Cu₂BaSnSe₃S exhibits a band gap of about 1.55 eV.

Another example is RbHfCuSe₃, with a band gap of approximately 1.2 eV.